In2Au is a metal, with no forbidden gap.

It takes about 3.23 eV to lift an electron across the forbidden gap of Rb2InP2S7.

InPS4 is characterized by a forbidden gap of approximately 3.44 eV.

The forbidden gap of V3In is 0 eV, as it is metallic.